| Compound | $E_g$ (eV) |
|---|---|
| Gd2TiZnO6 | 3.8 |
| GaCuO2 (Pna21) | 1.47 |